CsHfCuSe3 is a semiconductor. Its band gap is 1.2 eV.

How wide is the band gap in CuAl0.75Ga0.25O2? It's 3.17 eV.

Sr2InO3CuS has a band gap of about 2.29 eV.

What is the band gap of CuSSe? It has none, as it is a metal.